EuIr4In2Ge4 is a narrow-gap material. Its bandgap is approximately 0.26 eV.

Ce(AgGe)2 is a metal ($E_g$ = 0 eV).

The bandgap of Cu1.10Ga1.09Ge0.91S4 is around 2.49 eV.

Y2AlGe3 is a metallic conductor, and has no bandgap.

Another example is Na2SrGeS4, with a bandgap of 3.8 eV.

The accepted value for the bandgap of Cu0.65Ga0.615Ge0.375S2 is about 2.36 eV.